Experimental results

compound, source, value [1e-4 cm2/s per kbar]
"SiO2 (P3121, in the basal plane, 295 K): Pressure derivative of the thermal diffusivity (not conductivity) of alpha-quartz perpendicular to the c axis at room temperature, from measurements up to 33 kbar; positive means that the diffusivity rises with pressure", measured, 3.1